[measured] MnTe (P63/mmc, powder): Hydrostatic pressure slope dTN/dP of the antiferromagnetic Neel temperature of MnTe between 0 and 1 GPa: +25 +/- 0.6 K/GPa (positive means TN rises, from about 315 K to 340 K): value = 25 K/GPa
[measured] NbSe2 (P63/mmc): Slope dTc/dP of the superconducting transition temperature of 2H-NbSe2 under quasi-hydrostatic pressure between 5 GPa and the Tc maximum at 10.5 GPa; positive means Tc rises with pressure: value = 0.05 K/GPa
[measured] NbSe2 (P63/mmc): Slope dTc/dP of the superconducting transition temperature of 2H-NbSe2 under hydrostatic pressure below 5 GPa; positive means Tc rises with pressure: value = 0.25 K/GPa
[measured] Os (P63/mmc): Initial slope dTm/dP of the melting temperature of hcp osmium with pressure, from diamond-anvil melting measurements reaching 35 GPa (positive: the melting point rises under compression): value = 58 K/GPa